Bandgap
- Er2Al3Si2: 0 eV
- ErPd2Sn: 0 eV